For Tl4SiSe4, the band gap is 1.7 eV.

The accepted value for the band gap of NaSbSe2 is 1.3 eV.

IrSe2 and Ga0.995B0.005Se have band gaps of 1.0 and 1.96 eV, respectively.

For AgGaSe2, the band gap is around 1.8 eV.

Cu2CdSnSe4 (Eg = 0.94 eV) is a semiconductor.